Experimental results

composition, source, band gap [eV]
"Zn0.4Mg0.6WO4 (P2/c, excitation threshold of thermally stimulated luminescence, 77 K)", measured, 4.76